[lab-measured] GeBi4Te7 (P-3m1, polycrystal, 2.7e+19 carriers per cm³, Hall, 300 K): electron mobility = 49 cm²/(V s)
[lab-measured] SnO2 (P42/mnm, Hall, 295 K): electron mobility = 240 cm²/(V s)
[lab-measured] Al0.45Ga0.55N (P63mc, 8.2e+17 carriers per cm³, Hall, 295 K): electron mobility = 37 cm²/(V s)
[lab-measured] PbS0.6Se0.4 (Fm-3m, 2.3e+18 carriers per cm³, Hall, 295 K): electron mobility = 580 cm²/(V s)